What is the forbidden gap of Ce4Se3O4? It is approximately 1.69 eV. RbPAuSe3 is characterized by a forbidden gap of 1.95 eV.